Barium thioaluminate is a wide-gap material. Its bandgap is 4.1 eV.

For Al2Ru, the bandgap is 0.3 eV.

Aluminum (Al) is a metallic conductor, and has no bandgap.

What is the bandgap of nickel trialuminide (NiAl3)? It has none, as it is a metal.